Band gap
- Li0.95Zn0.05Ge1.95Ga0.05N3: 3.81 eV
- Li0.8Zn0.2Ge1.8Ga0.2N3: 3.54 eV
- Li2BaSnSe4: 2.18 eV
- Rb2LiVO4: 3.8 eV
- Li5AlSe4: 3.65 eV
- Li2In2SiS6: 3.61 eV
- LiCdP: 1.3 eV
- Li0.2Na0.8AsSe2: 1.57 eV
- LiGa0.55In0.45Te2: 1.84 eV
- LiBiO3: 1.63 eV